Some typical values of the band gap are 0 eV for USb, 0 eV for UCo2, 0 eV for U3Ir, 0 eV for Ru2UZn20, 0 eV for CoU6, 0 eV for U2RhIn8, 0 eV for Pt2SnU2, 0.1 eV for U3Bi4Ni3, 0 eV for UPt2Ge2 and 0 eV for UAsS.